For SrFe₂P₂, the band gap is zero.

Strontium orthoplumbate (Sr₂PbO₄) has a 1.75 eV band gap.

The band gap of Sr2F2Bi0.667S2 is around 1.85 eV.

For Li₃SrMnN₃, the band gap is 1.11 eV.

For SrCuO₂, the band gap is 1.42 eV.

Sr₂GeGa₂S₆O is known to have a band gap of 3.15 eV.